Some typical values of the bandgap are 0.16 eV for yttrium platinum antimonide (YPtSb), 2.3 eV for BaY₂NiO₅, 2.0 eV for LaS₃Y, 3.8 eV for yttrium indium oxide (YInO₃), 0.88 eV for Cu₃YSe₃, 2.4 eV for Y6Si2.5S14, 1.9 eV for YZnAsO, 0 eV for yttrium bismuthide (YBi), 5.1 eV for yttrium tantalate (YTaO₄) and 0.72 eV for Cu₃YTe₃.